For LiF, Eg = 13.7 eV. The band gap of CaF2 is 12.0 eV. The band gap in Eu(ZnAs)2 amounts to 1.12 eV. What is the band gap of EuZn2Sb2? It is 0.45 eV. EuSe exhibits a band gap of around 1.8 eV. The band gap in CsEuBr3 amounts to around 2.9 eV.